The band gap in SnS1.7Se0.3 amounts to around 1.87 eV.

The band gap of CsSnBr2.01Cl0.99 is around 2.1 eV.

Ti₆Sn₅ is a metal ($E_g$ = 0 eV).

$E_g$(Cs₂SnAs₂Se₉) = 1.45 eV.

SrSn(PO₄)₂ possesses a band gap of around 3.76 eV.

Take the band gap of Ge0.914Sn0.086 to be around 0.59 eV.